formula	value (experimental) [K per angstrom]
EuTe (Fm-3m, film, 3.81 nm): Slope of the Neel temperature (type-II antiferromagnetic order) of 10-monolayer EuTe(111) layers against their in-plane lattice constant, +-5%. The strain is epitaxial and biaxial, not from a uniaxial stress: compression of up to about 2% in the (111) plane, which stretches the layer along [111]. The negative sign means that in-plane compression (tension along [111]) raises the Neel temperature	-33.8